Cu2CdGeS3.2Se0.8 is characterized by a band gap of around 1.88 eV. Li2BaGeS4 has a band gap of around 3.66 eV.